| Compound | Band-gap energy (eV) |
|---|---|
| Rb₂Hg₃Sn₂S₈ | 2.4 |
| Hg₃Te₂Cl₂ | 2.63 |
| holmium hexaboride | 0 |
| Lu0.5Ho0.5VO4 | 3.68 |
| holmium (Ho) | 0 |
| HoNiSb | 0.15 |